The band gap is 1.7 eV for KHfCuS3 and 3.1 eV for LaOCuS.